| Crystal | E_g (eV) |
|---|---|
| Sr2Ni0.8Zn0.2TeO6 | 3.76 |
| Ti0.95Zr0.05O2 | 2.81 |
| gadolinium orthoniobate | 4.93 |
| CsPbCO₃F | 4.15 |
| disilver oxide | 1.2 |
| BiCuSeO | 0.8 |
| Rb₂Cd(SeO₃)₂ | 4.75 |
| Pr₃WO₆Cl₃ | 3.34 |
| rubidium lanthanum tantalate (RbLaTa₂O₇) | 3.88 |
| strontium magnesium molybdenum oxide (Sr₂MgMoO₆) | 2.7 |